Laboratory data

- LiAl(SiO3)2 (C2/c, 298.15 K): formation enthalpy (measured) -3054 kJ/mol